| Compound | Band gap (eV) |
|---|---|
| Au5Ba | 0 |
| UAu2In | 0 |
| Co3B | 0 |
| LiBO2 | 7.56 |